Values from experiment

Task: give the experimental result for CuF2(H2O)2(C4H4N2) (P21/c, at 1.5 K, by inelastic neutron scattering, on deuterated single crystals).
Answer: highest magnon energy 2.2 meV

Task: give the experimental result for NiO (Fm-3m, roughly, at 78 K, by inelastic neutron scattering, on a crystal with four domains).
Answer: highest magnon energy 117 meV

Q: What highest magnon energy has been measured for Sr2IrO4 (I41/acd, roughly, by resonant inelastic x-ray scattering)?
A: 200 meV.

Q: What highest magnon energy has been measured for YVO3 (Pnma, roughly, at 5 K, by inelastic neutron scattering, on a powder)?
A: 35 meV.